Ytterbium trialuminide (YbAl₃) is a metal (E_g = 0 eV).

Ytterbium monoarsenide (YbAs) is metallic, so its forbidden gap is 0 eV.

Ytterbium hexaboride (YbB₆) possesses a forbidden gap of about 0.3 eV.

YPd₃ is metallic, so its forbidden gap is 0 eV.

It takes approximately 6.5 eV to lift an electron across the forbidden gap of YAG (Y₃Al₅O₁₂).

Yttrium lithium fluoride is an insulator with a forbidden gap of 10.3 eV.